Experimental results

Researchers measured SiO2 (P3121) and found that its unit cell is a = 4.92 Å, c = 5.41 Å.
Researchers measured CoFeCrO4 (Fd-3m, powder) and found that its unit cell is a = 8.36 Å.
When Cu5B2Pd5 (F-43m, 293 K) is measured, the unit cell is a = 10.53 Å, 12.2 Å³ per atom.
When NbIr (P4/mmm) is measured, the unit cell is a = 2.85 Å, c = 3.86 Å, 15.7 Å³ per atom.
When SrHfF6 (Cmme, 301 K) is measured, the unit cell is a = 7.52 Å, b = 10.89 Å, c = 5.32 Å.
When Pb5Bi6Se14 (P21/m, monoclinic m=1 homologue, 293 K) is measured, the unit cell is a = 21.47 Å, b = 4.19 Å, c = 15.98 Å.
Researchers measured PrFe4As12 (Im-3, filled skutterudite, LaFe4P12 type) and found that its unit cell is a = 8.31 Å.
When MgRh2O4 (Fd-3m) is measured, the unit cell is a = 8.53 Å, 11.1 Å³ per atom.
Researchers measured Fe3O4 (Fd-3m) and found that its unit cell is a = 8.4 Å, 10.6 Å³ per atom.
When Zn(NH3)4MoO4(H2O)2 (F23, powder, cubic) is measured, the unit cell is a = 10.35 Å.
When C6H13InO3 (P1, 100 K) is measured, the unit cell is 10.2 Å³ per atom.
Researchers measured HgO (Imm2) and found that its unit cell is a = 3.31 Å, b = 5.53 Å, c = 3.53 Å, 16.1 Å³ per atom.